The bandgap is 1.7 eV for antimony trisulfide, 0 eV for UPdSb, 1.82 eV for KSb5S8 and 2.57 eV for Ba2AlSbS5.